Laboratory data

Researchers measured Fe4N (Pm-3m, powder) and found that its saturation moment per atom is 1.772 μB.
When Pr2Co3Ge5 (Ibam, along c, 1.8 K) is measured, the saturation moment per atom is 0.366 μB.
When Cr2.2Co0.8Al (I-4m2, inverse tetragonal Heusler (XA-derived), 100 K) is measured, the saturation moment per atom is 0.0125 μB.
Researchers measured EuCo2As2 (I4/mmm, ThCr2Si2-type tetragonal, 2 K) and found that its saturation moment per atom is 1.406 μB.
Researchers measured Ba2MgReO6 (Fm-3m, 2 K) and found that its saturation moment per atom is 0.0307 μB.
Researchers measured MnCoP (Pnma, powder) and found that its saturation moment per atom is 1.01 μB.
When Ga0.9Fe2.1O4 (Fd-3m, nanostructure, 4.2 K) is measured, the saturation moment per atom is 0.4371 μB.
Researchers measured Zn0.45Fe2.55O4 (Fd-3m, 5 K) and found that its saturation moment per atom is 0.6641 μB.
When BaIrO3 (C2/m, 9-layer polytype, 5 K) is measured, the saturation moment per atom is 0.006 μB.
When CrTe2 (P-3m1) is measured, the saturation moment per atom is 0.7 μB.
Researchers measured NaYbSe2 (R-3m, along c, 0.47 K) and found that its saturation moment per atom is 0.1225 μB.
Researchers measured Ni0.75Pd0.25 (Fm-3m) and found that its saturation moment per atom is 0.59 μB.
Researchers measured Fe4CoSiB2 (I4/mcm, tetragonal Cr5B3 type, 5 K) and found that its saturation moment per atom is 0.905 μB.
When Sr2FeMoO6 (I4/m, powder, B-site ordered double perovskite, 5 K) is measured, the saturation moment per atom is 0.35 μB.
When KYbO2 (R-3m, powder, 0.54 K) is measured, the saturation moment per atom is 0.3675 μB.
Researchers measured Mn2VGa (Fm-3m, polycrystal, 5 K) and found that its saturation moment per atom is 0.45 μB.
When Eu0.95Fe4Sb12 (Im-3, 5 K) is measured, the saturation moment per atom is 0.3009 μB.
Researchers measured GdCo3B2 (P6/mmm) and found that its saturation moment per atom is 1.09 μB.
When NiCo2O4 (Fd-3m, 30 nm, 2 K) is measured, the saturation moment per atom is 0.2571 μB.
When PuSb (Fm-3m) is measured, the saturation moment per atom is 0.335 μB.
When Zn0.85Mn2.15O4 (I41/amd, nanostructure, 10 K) is measured, the saturation moment per atom is 0.03751 μB.
When GdMn6Sn6 (P6/mmm) is measured, the saturation moment per atom is 0.4692 μB.
When FeCo2Ge (Fm-3m, polycrystal, 1.8 K) is measured, the saturation moment per atom is 1.427 μB.
Researchers measured Mn5Si0.7P0.3B2 (I4/mcm, 5 K) and found that its saturation moment per atom is 0.7438 μB.
When Co0.25Pt0.75 (Pm-3m) is measured, the saturation moment per atom is 0.7 μB.
When Mn0.6767Fe0.29Ga0.3333 (P63/mmc, 5 K) is measured, the saturation moment per atom is 0.2615 μB.
Researchers measured PuSi (Pnma) and found that its saturation moment per atom is 0.165 μB.
Researchers measured CaCo1.86As2 (I4/mmm, along c) and found that its saturation moment per atom is 0.1193 μB.
Researchers measured Sr2FeMoO6 (I4/m, film, 100 nm, 10 K) and found that its saturation moment per atom is 0.4 μB.
When Fe0.1Ni0.9 (Fm-3m, 5 K) is measured, the saturation moment per atom is 0.868 μB.
Researchers measured Fe3Se4 (C2/m, powder) and found that its saturation moment per atom is 0.1671 μB.
When LiNi0.5Mn1.5O4 (Fd-3m, 4.2 K) is measured, the saturation moment per atom is 0.4857 μB.